Laboratory data

KSi (P-43n, 293 K) | experimental | unit cell a = 12.62 Å, 31.40 Å³ per atom
La2NiGa12 (P4/nbm, 298 K) | experimental | unit cell c = 15.547 Å
UO2 (Fm-3m, powder, fluorite) | experimental | unit cell a = 5.471 Å
Ba2CaWO6 (Fm-3m) | experimental | unit cell a = 8.388 Å
Ti2.82Zr0.18SiC2 (P63/mmc, hexagonal 312 MAX phase) | experimental | unit cell a = 3.084 Å, c = 17.728 Å
TePb2Se (Fm-3m) | experimental | unit cell a = 6.286 Å
CsPbCO3F (P-6m2, 293 K) | experimental | unit cell a = 5.389 Å, c = 5.107 Å, 18.35 Å³ per atom
Ni7Te6Cl2O18 (R-3, 293 K) | experimental | unit cell a = 11.151 Å, c = 13.45 Å, 14.63 Å³ per atom